Laboratory data

C (Fd-3m, diamond) by measurement -> elastic constant C44 575.2 GPa
ZnWO4 (P2/c) by measurement -> elastic constant C44 69.65 GPa
SiC (P63mc, 6-layer polytype, 300 K) by measurement -> elastic constant C44 163 GPa
Mg0.44Fe0.56O (Fm-3m) by measurement -> elastic constant C44 83.44 GPa
Rh (Fm-3m, 300 K) by measurement -> elastic constant C44 184.1 GPa
CsI (Pm-3m, 300 K) by measurement -> elastic constant C44 6.28 GPa
Ba2YCu3O7 (Pmmm) by measurement -> elastic constant C44 49 GPa
ZrSiO4 (I41/amd, 295 K) by measurement -> elastic constant C44 113.1 GPa